Measurements on CaIrO3 (Pnma, powder, orthorhombic perovskite, Pbnm setting) yield a unit cell of a = 5.35 Å, b = 5.593 Å, c = 7.677 Å.

By experiment, one obtains for C8H5F (P21, 90 K) a unit cell of 10.96 Å³ per atom.

By experiment, one obtains for LaIn4Au2 (Pnma, 293 K) a unit cell of a = 18.506 Å, b = 4.686 Å, c = 7.341 Å, 22.74 Å³ per atom.

Measurements on BaAl2 (Fd-3m) yield a unit cell of a = 8.702 Å.

Measurements on Sr3CuPtO6 (C2/c) yield a unit cell of 13.75 Å³ per atom.

By experiment, one obtains for FeH2SO5 (C2/c, 113 K) a unit cell of 10.10 Å³ per atom.

By experiment, one obtains for Zn2CuAs2O8 (P-1) a unit cell of 12.04 Å³ per atom.

Measurements on TiBr3 (P63/mcm, powder) yield a unit cell of a = 6.595 Å, c = 6.095 Å.

By experiment, one obtains for K3CrC3N3O4 (P2/c) a unit cell of 17.73 Å³ per atom.

By experiment, one obtains for Tm2Te2S2O13 (P-1, 100 K) a unit cell of 14.35 Å³ per atom.

Measurements on Sb2Ru (Pnnm) yield a unit cell of a = 5.951 Å, b = 6.674 Å, c = 3.179 Å, 21.05 Å³ per atom.

Measurements on K2TiGe3O9 (P-3c1) yield a unit cell of a = 11.916 Å, c = 10.018 Å, 13.69 Å³ per atom.

Measurements on C18H11Br (P21/c, 293 K) yield a unit cell of 10.63 Å³ per atom.

Measurements on SrMoO4 (I41/a) yield a unit cell of a = 5.395 Å, c = 12.026 Å, 14.59 Å³ per atom.

Measurements on Gd5Si4 (Pnma, 298 K) yield a unit cell of a = 7.482 Å, b = 14.738 Å, c = 7.746 Å, 23.73 Å³ per atom.

Measurements on PrNiO3 (Pnma) yield a unit cell of a = 5.376 Å, b = 7.616 Å, c = 5.412 Å, 11.08 Å³ per atom.

By experiment, one obtains for Fe2.76Ge0.94Te2 (P63/mmc) a unit cell of a = 3.954 Å, c = 16.396 Å.

By experiment, one obtains for C5H2O7V (P-1, 296 K) a unit cell of 12.12 Å³ per atom.

By experiment, one obtains for Ca0.8Sr0.2TiO3 (Pnma, 295 K) a unit cell of b = 7.69 Å.

By experiment, one obtains for La2ZnRhO6 (P21/c) a unit cell of 12.50 Å³ per atom.

By experiment, one obtains for Tb(BO2)3 (C2/c) a unit cell of b = 8.023 Å.

By experiment, one obtains for BaY2NiO5 (Immm) a unit cell of a = 3.761 Å, b = 5.763 Å, c = 11.317 Å, 13.63 Å³ per atom.

By experiment, one obtains for Ga2Ge2Te15C12N12 (P21, 100 K) a unit cell of 26.85 Å³ per atom.

Measurements on Ni0.98Li0.02O (Fm-3m, doped, rock salt) yield a unit cell of a = 4.169 Å.